composition	unit cell (measured)
LuNiGe2 (Immm, 293 K)	a = 4.092 Å, b = 8.418 Å, c = 15.742 Å, 16.95 Å³ per atom
H2C2O (P-1, 154 K)	10.54 Å³ per atom
Ba4PtO6 (R-3c)	a = 10.21 Å, c = 12.617 Å, 17.26 Å³ per atom
TcBr4 (Pbca, 157 K)	a = 6.324 Å, b = 12.178 Å, c = 14.74 Å, 28.38 Å³ per atom
CeRhSi3 (I4mm)	c = 9.738 Å
SrZnPF (P4/nmm)	a = 4.032 Å, c = 9.011 Å, 18.31 Å³ per atom
FeOF (P42/mnm)	c = 3.044 Å
Bi6.8Gd0.2Fe3Ti3O21 (Fmm2, orthorhombic six-layer Aurivillius, Fm2m setting)	a = 5.473 Å, b = 5.486 Å, c = 57.531 Å
LaZnPO (P4/nmm)	a = 4.04 Å, c = 8.91 Å
C9H7IN2O (P-1, 120 K)	11.91 Å³ per atom
In2O3 (Ia-3, powder, cubic bixbyite)	a = 10.112 Å
ErFeO3 (Pnma, orthorhombic distorted perovskite, Pbnm setting)	a = 5.252 Å, b = 5.576 Å, c = 7.579 Å
Lu2Zr2O7 (R-3)	a = 9.661 Å, c = 8.961 Å
TiTe2 (P-3m1)	a = 3.777 Å, c = 6.498 Å, 26.76 Å³ per atom
C6H5O (P-1, 100 K)	9.57 Å³ per atom
Li2Pt (P6/mmm, powder)	a = 4.189 Å, c = 2.663 Å
Sr2LiOsO6 (I4/m, powder, 90 K)	a = 5.497 Å, c = 8.003 Å
Fe3S4 (C2/m)	c = 5.93 Å
Mg0.95Nb0.05B2 (P6/mmm)	a = 3.083 Å, c = 3.524 Å
CuH6C6IN2O (P21/c, 173 K)	11.90 Å³ per atom
UAl3Pd2 (P6/mmm)	a = 5.365 Å, c = 4.184 Å
NdRuPO (P4/nmm, powder)	a = 4.009 Å, c = 8.167 Å
GdMn2SiGe (I4/mmm, 295 K)	a = 3.975 Å, c = 10.622 Å
KSnAsS5 (Pbam, 293 K)	a = 8.136 Å, b = 13.784 Å, c = 7.428 Å, 26.03 Å³ per atom